By experiment, one obtains for CdO (Fm-3m, at room temperature, from infrared reflectivity and Hall effect, on epitaxial films) an electron mass of 0.21 mₑ.